CePt4Ge12
Band gap: 0 eV

Al2Pt
Band gap: 0 eV

PtFe
Band gap: 0 eV

Nb3Pt
Band gap: 0 eV

PtTa
Band gap: 0 eV

PtSb2
Band gap: 0.1 eV

SrPt4Ge12
Band gap: 0 eV

PtTe
Band gap: 0 eV

Cs2PtBr6
Band gap: 1.88 eV

PtBiSe
Band gap: 0 eV